How wide is the energy gap in CoGa2O4? It's 3.55 eV. CoAs has no energy gap: it is a metal. UCo2Zn20 is a metal (Eg = 0 eV). CoB is a metal, with no energy gap. U2Co3Si5 is a metal (Eg = 0 eV). UCoSn is a metal (Eg = 0 eV).